ZGP (ZnGeP2)'s band gap is around 2.2 eV.

Lithium nickel phosphate (LiNiPO4) exhibits a band gap of approximately 5.1 eV.

LaOs4P12 is metallic, so its band gap is 0 eV.

The band gap is 5.6 eV in In(PO3)3, against 2.3 eV in SnP2S6.

Scandium phosphate (ScPO4) has a band gap of around 7.2 eV.